| Compound | Eg (eV) |
|---|---|
| Ag₅Zn₈ | 0 |
| AgBiTe₂ | 0.3 |
| Ag₂CdGeS₄ | 2.32 |
| AgY | 0 |
| Ag₂CdSiS₄ | 2.56 |
| Ag₂S (monoclinic) | 1.0 |